The band gap of FeCo is 0 eV, as it is metallic.

E_g(Co0.6Zn0.4Fe2O4) = 1.32 eV.

The conduction band of CoP₂ lies about 0.34 eV above its valence band.

CoB is a metallic conductor, and has no band gap.